Experimental results

formula & method & band gap [eV] \\
\hline
CuIn0.27Ga0.73S1.88Se0.12 (I-42d, chalcopyrite, UV-visible transmittance and reflectance) & experiment & 2.0 \\
KLaS2 (R-3m, band edge in photoluminescence excitation) & experiment & 3.82 \\
Mg2Si (Fm-3m, polycrystal) & experiment & 0.71 \\
Al0.41In0.03Ga0.56N (P63mc, room-temperature ellipsometry, in the basal plane) & experiment & 4.06 \\
Ga0.997B0.003Se (R3m, UV-Vis absorption, 295 K) & experiment & 1.96 \\
Al0.66Ga0.34As (F-43m, photoluminescence, 2 K) & experiment & 2.1 \\
KI (Fm-3m, rocksalt) & experiment & 6.2 \\
In3As2P (F-43m, transmission edge and photoluminescence, 0 K) & experiment & 0.7 \\
Cu2MnGeS4 (Pmn21, powder, orthorhombic wurtz-stannite, diffuse reflectance UV-vis-NIR) & experiment & 2.21 \\
CsAl0.33W1.67O6 (Fd-3m, diffuse reflectance) & experiment & 3.5 \\
Sc(IO3)3 (P63, UV-vis-NIR optical absorption edge) & experiment & 4.52 \\
AgSbO3 (R-3, ceramic, ilmenite, spectroscopic ellipsometry, 300 K) & experiment & 2.5 \\
ScN (Fm-3m, spectroscopic ellipsometry) & experiment & 1.1 \\
Cu0.665Ga0.635Ge0.36S2 (I-42d, diffuse reflectance, 295 K) & experiment & 2.28 \\
V4Ag2O11 (C2/m, nanostructure, diffuse reflectance) & experiment & 2.0 \\
Be2SiO4 (R-3, estimate from VUV reflection and luminescence excitation spectra, 300 K) & experiment & 8.5 \\
K2Zn3Se4 (P2/c, powder, diffuse reflectance) & experiment & 3.0 \\
BaS (Fm-3m) & experiment & 3.88 \\
Mg0.32Zn0.68O (P63mc, spectroscopic ellipsometry) & experiment & 3.69 \\
Na4Mg(GeSe3)2 (C2, UV-vis-NIR diffuse reflectance) & experiment & 2.53 \\
InSb (F-43m) & experiment & 0.16 \\
TiFe2O5 (Cmcm, diffuse reflectance) & experiment & 1.81 \\
SnI2 (P-3m1, monolayer, layered 2H-PbI2 type (1T) monolayer, scanning tunnelling spectroscopy) & experiment & 2.94 \\
Ba3ScInO5Cu2S2 (I4/mmm, diffuse reflectance) & experiment & 2.41 \\
SnS2 (P-3m1, nanostructure, berndtite-2T, hexagonal layered, UV-vis diffuse reflectance) & experiment & 2.05 \\
In0.93Ga0.07As (F-43m, photoluminescence, 11 K) & experiment & 0.48 \\
Cu1.8Ag0.2CdSnS4 (I-42m, film, external quantum efficiency onset of a solar cell) & experiment & 1.41 \\
NiI2 (P-3m1, film, 2 layers, scanning tunnelling spectroscopy, 2 K) & experiment & 1.76 \\
LaTaN2O (C2/m, optical measurement) & experiment & 1.9 \\
LiInS2 (Pna21, orthorhombic wurtzite-type (beta-NaFeO2 type), optical absorption edge, 80 K) & experiment & 3.72 \\
ZnPS3 (C2/m, optical absorption) & experiment & 3.3 \\
MoSe2 (P63/mmc, few layer, 2 layers, localized electric force microscopy, 300 K) & experiment & 1.66 \\